Some typical values of the gap are 3.2 eV for ScNb(PbO3)2, 1.69 eV for Cu2PbSiS4, 2.3 eV for TlPbI3, 1.13 eV for PbSb2S4, 1.5 eV for AgPbSbS3, 3.49 eV for Pb2Se2O7, 2.38 eV for PbGa2S4, 2.14 eV for Pb3O4, 1.87 eV for Ag2PbSiS4 and 4.96 eV for Mg3Pb3TeP2O14.